Some typical values of the bandgap are 0 eV for YSi₃Ni, 1.14 eV for diyttrium trichloride (Y₂Cl₃), 4.0 eV for Y₃Si₅N₉O and 1.71 eV for Y6Ge2.5S14.